Reported measurements

Task: give the experimental result for NbS2 (P63/mmc, 2H, calorimetric).
Answer: Debye temperature 259 K

Q: What Debye temperature has been measured for La3S4 (I-43d, calorimetric)?
A: 227 K.

Q: What Debye temperature has been measured for FeAs2 (Pnnm, calorimetric)?
A: 510 K.

Q: What Debye temperature has been measured for Gd2Zr2O7 (Fd-3m)?
A: 513 K.

Q: What Debye temperature has been measured for Au0.65Pt0.35Te2 (P-3m1, doped, trigonal CdI2-type, calorimetric)?
A: 187 K.

Q: What Debye temperature has been measured for Sn (I41/amd, calorimetric)?
A: 199 K.

Q: What Debye temperature has been measured for NiAg2O2 (C2/m, from the heat capacity's T³ term, on a powder)?
A: 239 K.

Q: What Debye temperature has been measured for SrC6 (P63/mmc, calorimetric)?
A: 414 K.

Task: give the experimental result for Nb3Ge (Pm-3n, calorimetric).
Answer: Debye temperature 302 K

Q: What Debye temperature has been measured for OsB2 (Pmmn, ceramic, orthorhombic, calorimetric)?
A: 550 K.

Task: give the experimental result for BaFe2S3 (Cmcm, orthorhombic ladder structure, calorimetric).
Answer: Debye temperature 244 K

Task: give the experimental result for LaSi (Pnma, ceramic, calorimetric).
Answer: Debye temperature 317 K